## GaN (P63mc, wurtzite, 4.2 K): valence-band deformation potential C6 = D6 (shear)
Experimental results
value: -3.1 eV